Experimental results

| formula | value [1], lab-measured |
|---|---|
| AgSbTe2 (Fm-3m, powder, rocksalt (B1), disordered Ag/Sb, 300 K): B0' of B1 phase from Birch-Murnaghan fit to measured P-V data | 4.8 |
| Se (R-3m, powder, 295 K): Pressure derivative B0' of the bulk modulus in a third-order Birch-Murnaghan fit to the volume of beta-Po-type Se against pressure at about 94-120 GPa (with V0 = 20.1 A^3 per atom and B0 = 83 GPa) | 3.77 |
| SnSe (Cmcm, powder, 295 K): Pressure derivative of the bulk modulus, dB/dP, of the Cmcm (Bbmm) phase of SnSe at room temperature (positive: it stiffens on compression), from a third-order Birch-Murnaghan fit with B0 = 55.4 GPa to volumes of this phase, which was seen from 19.3 GPa upward | 4.55 |
| ScVO4 (I41/amd, powder, zircon, 300 K): B0' | 5.9 |
| SrTiO3 (Pm-3m, polycrystal): Landé g factor of the magnetic moment of Mn4+ on the Ti site, with 1% of Ti replaced by Mn | 1.997 |
| Ir (Fm-3m, powder, 300 K): Pressure derivative of the bulk modulus B0' = dB/dP of fcc Ir at zero pressure and 300 K, from a third-order Birch-Murnaghan fit to cell volume against pressure up to 35 GPa in a solid MgO medium, so not strictly hydrostatic (fitted with V0 = 56.48 A^3 per 4-atom cell and B0 = 360 GPa); positive means it stiffens under compression | 6 |
| Cr (Im-3m, powder, 295 K): Pressure derivative of the bulk modulus, dK/dP at zero pressure, of bcc Cr at room temperature, from a third-order Birch-Murnaghan fit (K0 = 185 GPa) to quasi-hydrostatic compression up to 131 GPa; positive means stiffening under pressure | 4.74 |
| SbPO4 (P21/m, powder, monoclinic layered, 300 K): B0', third-order Birch-Murnaghan fit from 1 atm to 3 GPa | 6 |
| Co (Fm-3m): Volume exponent q = dln(gamma)/dln(V) of the Grüneisen parameter of fcc Co (positive: gamma falls under compression from gamma0 = 2.00), from a Mie-Grüneisen-Debye fit to P-V-T data up to 57 GPa and 2400 K with the Debye temperature fixed at 385 K; uncertainty 0.5 | 1.3 |
| Al2O3 (R-3c, 295 K): Ground-state g-factor, field perpendicular to c, of dilute Cr3+ (spin S = 3/2) on the Al site of Al2O3 at room temperature; the ion's full moment is g times S in Bohr magnetons | 1.9819 |
| In (I4/mmm, powder, 78 K): axial ratio c/a of the face-centred tetragonal cell (1 for fcc) at 78 K, in In with 13 at.% Sn, the maximum reached in the solid solution | 1.116 |
| As (R-3m, 295 K): Pressure derivative dB/dP of the bulk modulus of grey (A7) arsenic at zero pressure (positive: stiffens under compression), from a third-order Birch-Murnaghan fit to volumes from 0 to 26.5 GPa (B0 = 41.2 GPa) | 6.2 |
| SnAu5 (R32): Transverse contraction per unit axial extension of Au5Sn under uniaxial stress (Poisson's ratio; positive means it narrows when pulled). Isotropic value for a bulk specimen, not resolved along [1-100] | 0.4 |
| Pd (Fm-3m, 1273 K): Minus the base-10 logarithm of the activity coefficient of V in solid Pd containing 4.1 at.% V at 1273 K, relative to pure V metal (positive means dissolving V is more favourable than in an ideal solution) | 5.45 |
| Zr (P6/mmm, 295 K): Axial ratio c0/a0 of the pressure-induced omega phase, one common value (±0.002) reported for pure Zr and its alloys with Hf (alloys studied: 5.2, 21.1, 42.9 and 71.3 at.% Hf), so no change with Hf content was resolved | 0.621 |
| GaN (P63mc): Volume derivative dln(eps_inf)/dlnV of the electronic dielectric constant of wurtzite GaN, averaged over ordinary and extraordinary polarisations, under hydrostatic pressure up to 8 GPa at room temperature (positive: the permittivity falls under compression) | 1.22 |